The band gap of LaSi is 0 eV, as it is metallic.

For LaRu₃Si₂, the band gap is zero.